The bandgap of GePdYb is 0 eV, as it is metallic.

For Zr4Pd2O, the bandgap is zero.

The accepted value for the bandgap of PdPS is around 1.4 eV.

Pd3Bi2Se2 is a metallic conductor, and has no bandgap.